Reported measurements

- GeV4S8 (F-43m, cubic to orthorhombic, 30.5 K): latent heat of the Jahn-Teller transition near 30.5 K: value (measured) 220 J/mol